Fe0.17ZrSe2 exhibits a gap of around 0.43 eV.

GeZr₃ is a metallic conductor, and has no gap.

Rb₂ZrCl₄Br₂ has a 3.78 eV gap.

For OV₃Zr₃, the gap is zero.